The band gap is 3.02 eV for ZnGa2GeN4, 0.4 eV for zinc tin antimonide (ZnSnSb2), 2.8 eV for zinc nitride fluoride (Zn2NF) and 3.7 eV for ZnLu2S4.